Values from experiment

UPS (P4/nmm, at low temperatures, from the heat capacity, on a single crystal) by measurement -> Sommerfeld coefficient 23 mJ/(mol K²)
CeRuSi3 (I4mm, at low temperatures, from the heat capacity, on a polycrystal) by measurement -> Sommerfeld coefficient 62 mJ/(mol K²)